| composition | band topology, measured |
|---|---|
| Bi2Pt (P31m, a type-I Weyl semimetal, by angle-resolved photoemission) | touching |
| Bi2Rh (P-1) | weak |
| Sb (R-3m, by spin-resolved photoemission, on a single crystal) | strong |
| TlBiSe2 (R-3m, by angle-resolved photoemission, on a single crystal) | strong |
| Cd3As2 (I41/acd, a Dirac semimetal, at 10 to 80 K, by angle-resolved photoemission, on a single crystal) | touching |
| RhSn (P213, with chiral spin-1 and charge-2 fermions, at 30 K, by angle-resolved photoemission, on a single crystal) | touching |
| Pr2Ir2O7 (Fd-3m, with a quadratic Fermi node, at 15 K, by angle-resolved photoemission, on a single crystal) | touching |
| GdSb (Fm-3m, at 1 K, by angle-resolved photoemission, on a (001) surface) | trivial |
| Co2MnGa (Fm-3m, along Weyl lines, in the ferromagnetic state, at 20 K, by angle-resolved photoemission, on a single crystal) | touching |
| Te2Pd (P-3m1, a type-II Dirac semimetal) | touching |
| BaMg2Bi2 (P-3m1, a Dirac semimetal, at 4.5 to 40 K, by angle-resolved photoemission, on a single crystal) | touching |